Y₄S₃(Si₂O₇) possesses a band gap of around 3.6 eV.

What is the band gap of CeNi₂Si₂? It has none, as it is a metal.

Tristrontium magnesium disilicate (Sr₃MgSi₂O₈) is characterized by a band gap of 5.96 eV.

Niobium disilicide is a metal (Eg = 0 eV).

How wide is the band gap in Ir₃Si₅? It's 1.2 eV.

For TbCo₉Si₄, the band gap is zero.